For Ca₃Cu₂O₄Cl₂, Eg = 1.4 eV. RbWTaO₆ is a wide-gap material whose forbidden gap is about 3.8 eV.